CaBi4Ti4O15 is a wide-gap material whose band gap is about 3.36 eV. What is the band gap of AgBi(PS3)2? It is around 1.7 eV. Bi2Ir is a metallic conductor, and has no band gap. The accepted value for the band gap of Bi2GaNbO7 is 2.75 eV.